Measured properties

Na2FeNiF7 (Imm2) | experimental | unit cell a = 7.245 Å, b = 10.32 Å, c = 7.458 Å, 12.67 Å³ per atom
TePb (Fm-3m) | experimental | unit cell a = 6.473 Å, 33.90 Å³ per atom